[experimental] LiAl(SiO3)2 (C2/c): elastic constant C35 = 4 GPa